La3Rh4Sn13 is a metal, with no energy gap. Rh2P is metallic, so its energy gap is 0 eV. RhAs2 is known to have an energy gap of 1.15 eV. AgRhO2 has an energy gap of approximately 1.7 eV. For PuRh3, the energy gap is zero. Rh5Y has no energy gap: it is a metal. ThRh3 is a metallic conductor, and has no energy gap. Rh4Sn13Sr3 is a metallic conductor, and has no energy gap. What is the energy gap of ScRh2? It has none, as it is a metal. The energy gap of RhTa is 0 eV, as it is metallic.